| Material | E_g (eV) |
|---|---|
| Th3Al2 | 0 |
| SrAlGe | 0 |
| Mo3Al2C | 0 |
| AgAlP2Se6 | 2.42 |
| Au5Al2 | 0 |
| Y2AlGe3 | 0 |